Band gap
- C₁₈H₁₄N₂O₂S₂: 2.46 eV
- C₄H₈N₂O₃: 4.95 eV
- EuC₄O₄: 2.64 eV
- Ca₃B₆Rh₈: 0 eV